For RbZn4As3, the bandgap is about 0.58 eV. RbBr possesses a bandgap of 7.4 eV. The bandgap in RbSnAsS5 amounts to approximately 2.07 eV. The bandgap in RbVO3 amounts to 3.1 eV.